Table 4. Band gap of some solids
Material	$E_g$ (eV)
bismuth calcium niobate	3.46
cesium molybdenyl iodate (CsMoO3(IO3))	3.1
SbNbO4	3.1
BaZnBO3F	5.56